| Crystal | Band gap (eV) |
|---|---|
| Cs2KBiCl6 | 3.35 |
| Cs2MgGe3Se8 | 2.04 |
| Cs4GeP4S12 | 3.1 |
| CsPb2Br5 | 3.4 |